Reported measurements

composition & method & unit cell \\
\hline
Na2Si2O5 (Pna21) & experiment & a = 8.128 Å, b = 11.977 Å, c = 4.832 Å, 13.07 Å³ per atom \\
YAl2Ge2 (P-3m1) & experiment & a = 4.205 Å, c = 6.699 Å, 20.52 Å³ per atom \\
Ga4Bi2O9 (Pbam) & experiment & a = 7.93 Å, b = 8.31 Å, c = 5.92 Å, 13.00 Å³ per atom \\
NaBH8O7 (P-1) & experiment & c = 7.283 Å \\
La2RhSi3 (P63/mmc, powder, AlB2-derived hexagonal) & experiment & a = 8.28 Å, c = 8.65 Å \\
Cr2FeS4 (Fd-3m) & experiment & a = 9.995 Å, 17.83 Å³ per atom \\
Bi4Ti3O12 (Aea2, ceramic, orthorhombic Aurivillius, Aba2 setting, 298 K) & experiment & a = 5.409 Å, b = 32.82 Å, c = 5.448 Å \\
PH5CN2O3 (P-1, 296 K) & experiment & 9.35 Å³ per atom \\
H16PbC6Br4N2 (P21/c, 173 K) & experiment & 13.35 Å³ per atom \\
Dy3Ga5O12 (Ia-3d, 300 K) & experiment & a = 12.306 Å, 11.65 Å³ per atom \\
CaFe2As1.75P0.25 (I4/mmm) & experiment & a = 3.9 Å \\
CaFe2P2HO9 (Pbam) & experiment & a = 9.542 Å, b = 10.834 Å, c = 6.374 Å, 10.98 Å³ per atom \\